Sr2Mg(BO3)2 is known to have an energy gap of around 7.21 eV.

Another example is GdFeO3, with an energy gap of about 2.21 eV.